For Li₂CdGeS₄, the band gap is around 3.15 eV. How wide is the band gap in Ag₂CdGeS₄? It's approximately 2.32 eV. For LaAl₂Ge₂, the band gap is zero. For CoGe₂, the band gap is zero.